It takes 0.99 eV to lift an electron across the band gap of AgIn₅Te₈ (alloy).

Eu₃In₂P₄ is a semiconductor with a band gap of 0.5 eV.

For indium germanate, E_g = 4.43 eV.

The valence and conduction bands of Ba₃In₂Cu₂S₂O₅ are separated by about 1.77 eV.

Ca₂InN is a metal (E_g = 0 eV).

Consider Al0.08In1.92Se3, which has a band gap of approximately 1.8 eV.